Table 7. Band gap of some solids
Material	E_g (eV)
Pb2V2Se2O11	2.39
PbTe	0.31
Pb2WO5 (C2/m)	3.9
ZnGa6Pb5S15	2.32
PbSeO3	3.17
Pb0.85Sn0.15Te	0.11